compound	unit cell (measured)
C6H16O3N2Cl2 (P21, 100 K)	9.85 Å³ per atom
ErNiGe2 (Immm, 293 K)	a = 4.114 Å, b = 8.43 Å, c = 15.741 Å, 17.06 Å³ per atom
RbIO3 (Pm-3m)	a = 4.52 Å, 18.47 Å³ per atom
Bi2S2IBr (Pnma)	a = 8.372 Å, b = 4.119 Å, c = 10.042 Å
V6O13 (Pc, 95 K)	11.54 Å³ per atom
CsTbSiS4 (P212121)	a = 6.351 Å, b = 6.68 Å, c = 17.692 Å, 26.80 Å³ per atom
Cs3SiF7 (P4/mbm)	a = 8.306 Å, c = 6.17 Å, 19.35 Å³ per atom
BeH8N2F4 (Pnma)	a = 7.573 Å, b = 5.91 Å, c = 10.462 Å, 7.80 Å³ per atom
C6H4BClO2 (C2/c, 120 K)	a = 10.558 Å, b = 9.818 Å, c = 7.137 Å
Sr2BN2Cl (Pnma)	a = 12.428 Å, b = 4.168 Å, c = 9.208 Å
C4H6N10 (P21/c, 193 K)	a = 3.56 Å, b = 12.128 Å
CeRuSi3 (I4mm, 300 K)	a = 4.216 Å
Li2CO3 (C2/c)	9.74 Å³ per atom
MgInBr3 (Pnma)	a = 9.44 Å, b = 3.954 Å, c = 15.374 Å, 28.69 Å³ per atom
Sr0.95Bi0.05Zn0.025Ti0.975O3 (Pm-3m, cubic perovskite, 300 K)	a = 3.905 Å
AlBiSeCl4 (I-4)	a = 11.993 Å, c = 11.186 Å, 28.73 Å³ per atom
Pd7Se2 (P21/c)	a = 5.495 Å, b = 5.37 Å, c = 9.441 Å
Ge0.826Si0.174O2 (P3221, 295 K)	a = 4.971 Å, c = 5.587 Å
Gd2NiMnO6 (P21/c, nanostructure, 295 K)	a = 5.298 Å
K2W2O7 (P21/c)	a = 3.883 Å, b = 13.653 Å, c = 5.96 Å
Cu2ZnSnS4 (I-42m)	a = 5.434 Å, c = 10.856 Å
Ba3PbO (Pm-3m)	a = 5.459 Å, 32.54 Å³ per atom
ThB2Ir3 (P6/mmm)	a = 5.449 Å, c = 3.23 Å, 13.84 Å³ per atom
NiH12N2O12 (P-1, 100 K)	8.61 Å³ per atom
AlAgO2 (R-3m, 3-layer polytype, powder)	a = 2.89 Å, c = 18.27 Å
MnPSe3 (R-3, powder, 295 K)	a = 6.38 Å, c = 20.023 Å
H4C5IN (Fdd2, 143 K)	a = 10.39 Å, b = 14.394 Å, c = 7.884 Å, 13.40 Å³ per atom
Cs2MnSO4F3 (P21/c)	17.89 Å³ per atom
CH4O4N6 (P21/c, 173 K)	9.82 Å³ per atom
NOHS2O7 (P21/c)	a = 7.399 Å, b = 10.48 Å, c = 8.31 Å
Gd3CuAl3Ge2 (P-62m)	a = 7.043 Å, c = 4.209 Å
Zn0.94Pb0.06Cr2Se4 (Fd-3m, doped, cubic spinel, 293 K)	a = 10.491 Å